Another example is barium bromide fluoride, with a band gap of 8.3 eV. The band gap in barium triselenide (BaSe3) amounts to 1.6 eV. Take the band gap of BaZnSnSe4 to be around 1.88 eV. Ba2WO5 is known to have a band gap of about 3.9 eV.